Eg(Ag₂BaSnSe₄) = 1.42 eV.

For Tl₂Mo₆Se₆, the bandgap is zero.

Tl₂HgGeSe₄ is a semiconductor whose bandgap is around 1.28 eV.

Cu2.06Zn1.02Ge0.57Si0.41Se4 is a semiconductor with a bandgap of around 1.54 eV.

Mo₄Ru₂Se₈ is known to have a bandgap of approximately 1.3 eV.

PbSe0.5Te0.5 is characterized by a bandgap of approximately 0.3 eV.